Measured properties

| composition | band gap [eV], measured |
|---|---|
| Cs2AgBiBr6 (Fm-3m, film, cubic elpasolite (double perovskite), UV-vis transmittance and reflectance, 300 K) | 2.2 |
| RbLuS2 (R-3m, band edge in photoluminescence excitation) | 4.0 |
| In1.96Co0.04O3 (Ia-3, nanostructure, UV-visible) | 2.9 |
| Mg0.14Ga1.86O3 (C2/m, beta (monoclinic), UV-vis absorption, 300 K) | 5.08 |
| Sn2S3 (Pnma, XPS and inverse photoemission) | 1.1 |
| Mg0.17Zn0.83O (P63mc, wurtzite, optical transmission, 300 K) | 3.49 |
| CuGa0.95In0.05S2 (I-42d, chalcopyrite, spectroscopic ellipsometry, 300 K) | 2.41 |
| Pb0.724Sr0.276Se (Fm-3m, spectroscopic ellipsometry, 300 K) | 1.06 |
| Bi2Se3 (R-3m, film, rhombohedral tetradymite, infrared magneto-transmission) | 0.19 |
| Sr2ZnO2Cl2 (I4/mmm, powder, diffuse reflectance, 295 K) | 3.66 |
| LiGaSe2 (Pna21, powder, diffuse reflectance) | 3.3 |
| Te (P3121, at 10 K, by optical absorption, on a single crystal) | 0.34 |
| Li2O (Fm-3m) | 8.0 |
| Ca2V2O7 (P-1, powder, UV-visible absorption edge) | 2.67 |
| NaBi(WO4)2 (I41/a, optical transmission, 300 K) | 3.5 |
| GeS (Pnma, nanostructure, 60 layers, absorption edge) | 1.6 |
| Ba3In2O5Cu2S0.5Se1.5 (I4/mmm, diffuse reflectance) | 1.44 |
| HfS0.51Se1.49 (P-3m1, optical absorption edge, 300 K) | 1.35 |
| Ca3Mn2O7 (Cmc21, polycrystal, diffuse reflectance, 295 K) | 1.29 |
| LiZnP (F-43m, 95 K) | 2.12 |
| Zn0.67Mg0.33O (P63mc, band-edge photoluminescence peak, 4.2 K) | 3.87 |
| Ni3(PO4)2 (P21/c, powder, diffuse reflectance (Tauc plot and derivative) of the O-to-Ni charge-transfer edge) | 4.74 |
| AgLaSiS4 (P21/c) | 3.33 |
| KV3O8 (P21/m, powder, diffuse reflectance) | 1.91 |